Reported measurements

| formula | Néel temperature [K], experimental |
|---|---|
| FeSO4F (C2/c, by magnetic susceptibility) | 100 |
| AlMnPt (P63/mmc, by neutron diffraction) | 300 |
| Ca3Co2O6 (R-3c, by neutron diffraction, on a single crystal) | 25 |
| InPtTm (P-62m, by specific heat and neutron diffraction, on a polycrystal) | 3.5 |
| UPd2Al3 (P6/mmm) | 14 |
| CaMnBi2 (P4/nmm, by neutron diffraction, on a single crystal) | 264 |
| C3Cr2Tb2 (C2/m, of the Tb moments, by neutron diffraction, on a powder, for Tb) | 49 |
| CuV2O6 (P-1, of the Cu moments, by nuclear magnetic resonance, on a powder, for Cu) | 22.6 |
| UCu2Si2 (I4/mmm, of the U moments, with ferromagnetic order below 100 K, from magnetic and heat-capacity measurements, on a single crystal, for U) | 106 |
| KUO3 (Pm-3m, roughly, by magnetic susceptibility) | 17 |
| Mn3P (I-4) | 30 |
| Cl3KMn (Pnma, roughly) | 100 |
| Nb3CoS6 (P6322, from the magnetic susceptibility, on a single crystal) | 27.5 |
| CuFe2Ge2 (Pmma, by Mössbauer spectroscopy, on a powder) | 180.8 |
| MnCl2 (R-3m, by heat capacity measurements) | 1.96 |
| ErAgGe (P-62m, by magnetisation, resistivity and heat capacity, on a single crystal) | 3.1 |
| DyRhSn (P-62m, by magnetic measurements) | 7.5 |
| EuPd2P2 (I4/mmm, from magnetisation and resistivity, on a single crystal) | 18.2 |
| LiCrSi2O6 (P21/c, roughly, from the magnetic susceptibility, on a single crystal) | 11 |
| NdFeO3 (Pnma, roughly, of the Fe moments, from the heat capacity, for Fe) | 687 |
| K2MnSe2O6 (R-3m, roughly, from the magnetic susceptibility, on a single crystal) | 4 |
| CaMn7O12 (R-3, from the magnetic susceptibility, on a single crystal) | 90 |
| CePt3B (P4mm, by magnetic susceptibility, on a polycrystal) | 7.8 |
| NdSnPt (Pnma, roughly, from the heat capacity, on a single crystal) | 2.4 |